The band gap of Ta₃Al is 0 eV, as it is metallic. The band gap of Tb₂Al₃Si₂ is 0 eV, as it is metallic. E_g(aluminium antimonide) = 1.6 eV. How wide is the band gap in Al₅C₃N? It's approximately 2.2 eV.